Band gap
- LaOMnAs: 1.07 eV
- Mn3Sn: 0 eV
- Mn2Au: 0 eV
- BiMnO3: 0.9 eV
- MnS2: 2.0 eV
- Na2MnGe2Se6: 1.93 eV